Laboratory data

Researchers measured Sm2MnTe5Cl2O13 (P21/c, 293 K) and found that its unit cell is 16.07 Å³ per atom.